Values from experiment

formula	value (measured) [K]
Sr2RuO4 (I4/mmm, powder): Spin-glass freezing temperature (susceptibility maximum, with hysteresis below it) of Sr2RuO4 with 50% of the Ru replaced by Fe; no long-range magnetic order is seen at 1.7 K	11
MnGe (P213, powder): Néel temperature of B20 MnGe, below which the Mn spins order as a helix propagating along a cube axis, k = (0,0,ζ) with ζ = 0.107 just below the transition	170
GdMnSi (P4/nmm): Curie temperature of ferromagnetic order in GdFeSi, the x = 1 end of GdMn1-xFexSi with all Mn replaced by Fe; down from 316 K in ferrimagnetic GdMnSi	125
Cr4InCuSe8 (F-43m, powder): Curie-Weiss temperature of CuInCr4Se8, fitted between 200 and 380 K (positive means the net Cr-Cr exchange is ferromagnetic)	97
NiS2 (Pa-3): Antiferromagnetic ordering (Neel) temperature, approximate, of NiS2 with 10% of the Ni replaced by Co; raised from 39.7 K in undoped NiS2	150
BaRuO3 (P63/mmc, 6-layer polytype, polycrystal): Spin-glass-like freezing temperature (approximate; no long-range magnetic order down to 2 K) of 6H BaRuO3 with 35% of the Ru replaced by Fe	25
BaRuO3 (Pm-3m, powder): Ferromagnetic Curie temperature of cubic BaRuO3 under hydrostatic pressure just above 20 kbar (2 GPa), where it levels off after falling from 60 K at ambient pressure (approximate)	50
CoSO4 (Cmcm): Néel temperature of α-CoSO4 (Cmcm), paramagnetic to antiferromagnetic on cooling, from magnetic measurements; reported as lying between 11 and 12 K, and the value is the lower end of that range	11
NiO (R-3m, powder): Néel temperature (antiferromagnetic order) of Ni-deficient NiO with about 1.1% excess oxygen, which the authors assign to Ni vacancies. It is 6 K lower than the 525 K of their stoichiometric powder. The oxygen excess is the titration value given in a later chapter on the same samples; crystallite size also differs between the two	519
EuO (Fm-3m, film): Ferromagnetic Curie temperature of a thick stoichiometric EuO film, the vacancy-free reference of an O-vacancy series	69
Ca(CoAs)2 (I4/mmm): Néel temperature of A-type antiferromagnetic order with 5% of the Co replaced by Ni, down from 52 K in the Ni-free crystal	17
VO2 (P42/mnm, powder): Metal-insulator transition temperature (rutile to the distorted insulating phase) of VO2 with 10% of V replaced by Ru; about 340 K without Ru, and no sharp transition is seen above 10% Ru	247
CrBr3 (R-3, film, 8 layers): Ferromagnetic ordering (Curie) temperature of an eight-layer (5.2 nm) CrBr3 flake, from the kink in tunnel resistance against temperature (bulk quoted as 37 K)	37
Lu(FeO2)2 (R-3m): Temperature below which the rhombohedral lattice distorts to monoclinic (in about half of the sample's volume) in zero field, inside the ferrimagnetic state that sets in at 243 K; the authors link it to a change from parallel to antiparallel stacking of the ferrimagnetic layers, and a field along c lowers it	175
NaBr (Fm-3m): Critical (consolute) temperature of demixing of rock-salt Na(1-x)Li(x)Br solid solutions: the top of the miscibility gap, below which they separate into Na-rich and Li-rich phases (positive excess Gibbs energy of mixing), from a thermodynamic fit to the demixing boundary measured by X-ray diffraction	513
GaFeCo2 (Fm-3m, polycrystal): Ferromagnetic Curie temperature of L21 Co2FeGa with no Cr, the reference for the series in which Cr replaces Fe	1093